Ag2CdSiS4
Band-gap energy: 2.56 eV

Cd0.95Be0.05Te
Band-gap energy: 1.64 eV